The conduction band of yttrium orthotantalate (YTaO₄) lies 5.1 eV above its valence band. What is the band gap of Ta₇Fe₃B₈? It has none, as it is a metal. The band gap of Ta₃Pt is 0 eV, as it is metallic. Mn₄Ta₂O₉ is characterized by a band gap of 3.5 eV.